Reported measurements

[experimental] RuO2 (P42/mnm, powder): Mean Mn-O bond length (six neighbours) around Mn on the Ru site of rutile RuO2 with 41% of the Ru replaced by Mn; Ru-O in undoped RuO2 is 1.971 A in the same work: value = 1.9 A